Table 6. Band gap of some solids
Material	E_g (eV)
Ba2Cr4GeSe10	0.64
BaZr0.999Bi0.001O3	4.9
BaZr0.84Fe0.16O3	3.0
Ba3Ir4Ge16	0
titanium diberyllide	0
Cd0.9Be0.1Te	1.72
beryllium sulfide (BeS)	5.5
OsBe2	0
NbBe2	0
CrBe12	0